Bi1.5Sb0.5Te1.7Se1.3 is a narrow-gap material whose band gap is 0.24 eV. PbBi2O6 has a 1.92 eV band gap.